Gap
- EuC4O4: 2.64 eV
- NaOsO3: 0.1 eV
- La3GaS5O: 2.3 eV
- MgSiO3: 8.8 eV
- CuBi2O4: 1.75 eV
- PbSeO3: 3.17 eV
- UO3: 2.3 eV
- CaIrO3: 0.34 eV
- HoNbO4: 4.93 eV
- LaRhO3: 1.6 eV